Band-gap energy
- Ga1.8In0.2O3: 4.36 eV
- TaON (P21/c): 2.4 eV
- NdCuTeO: 2.26 eV
- Er2Ti2S2O5: 1.94 eV